K2SnCl6 (P4/mnc): Measured lattice constant a of the unchanged tetragonal P4/mnc phase (two formula units; corresponds to cubic a divided by root 2), stable between about 255 and 262 K | lab-measured | value 7.06 A
MoP (P-6m2, powder, 295 K): Lattice constant c (absolute value) under 10.3 GPa of hydrostatic pressure at room temperature; it shrinks from 3.1993 A at 0.8 GPa in the same run | lab-measured | value 3.1708 A
Mg2SiO4 (Pnma): Tetrahedral Si-O bond length in the spinel phase (ringwoodite, Fd-3m) of Mg2SiO4, recovered to ambient conditions | lab-measured | value 1.655 A
Bi2TeSe2 (R-3m, powder): lattice constant c (hexagonal axes) of the R-3m phase compressed to 3.4 GPa (29.1356 A at 0.4 GPa) | lab-measured | value 28.308 A
CuGeO3 (Pmma, powder, 78 K): Ni–O bond length to the four equatorial oxygens for Ni on the Cu site at 2% Ni, longer than the host's Cu–O bond of 1.942 Å | lab-measured | value 1.96 A
RbAlF4 (P4/mbm, powder): Lattice constant c (layer spacing) of the untilted P4/mmm phase of RbAlF4, stable above 553 K | lab-measured | value 6.3061 A
LiCl (Fm-3m, film, 223 K): Lattice constant a of metastable wurtzite-type LiCl (P63mc) at -50 °C; rocksalt LiCl in the same film has a cubic a = 5.0630 Å | lab-measured | value 3.852 A
Al2O3 (R-3c): Length of the three shorter Fe-O bonds around dilute Fe3+ substituting for Al in corundum (1500 wt ppm Fe), longer than the corresponding Al-O bonds of 1.86 A in pure Al2O3 | lab-measured | value 1.9 A
TiZnO3 (R-3, powder): Longer of the two (Zn,Mg)-O bond lengths, averaged over Zn and Mg on the shared site, in ilmenite ZnTiO3 with 30% of the Zn replaced by Mg (absolute length; it shortens as Mg is added, from 2.258 A at 20% Mg) | lab-measured | value 2.242 A
CoSi (P213): Nearest-neighbour Co-Si bond length in CoSi with 2% of Si replaced by Ge (2.33 A in undoped CoSi) | lab-measured | value 2.33 A
AlPd (Pm-3m, polycrystal, 300 K): Mn-Pd second-neighbour distance at 300 K (±0.023 Å) around Mn on the Pd site of B2 AlPd, with nominally half of the Pd replaced by Mn (Al2MnPd) | lab-measured | value 3.026 A
FeSe2 (Pnnm): Lattice constant b (Pnnm) under 24.4 GPa at room temperature (5.787 A at ambient pressure) | lab-measured | value 5.524 A